Band gap
- Ag2Mo2O7: 2.63 eV
- AgLaSiS4 (P21/c): 3.33 eV
- FeAgO2: 1.82 eV
- AgBi: 0 eV
- AgPbBiTe3: 0.28 eV
- Ag2BaSnS4: 1.88 eV
- LiAg3(RuO3)2: 0.1 eV
- Ag2Nb4O11: 3.1 eV
- AgGaO2 (β): 2.18 eV
- AgHgAsS3: 1.9 eV